Laboratory data

formula	value (experimental) [degrees 2θ]
ZrN (Fm-3m, film): Diffraction angle 2θ (Cu Kα) of the (111) reflection of a rocksalt ZrN film with 23% of the Zr replaced by Ta, up from 33.8 degrees in the pure ZrN film; a higher angle means that Ta contracts the lattice	34.4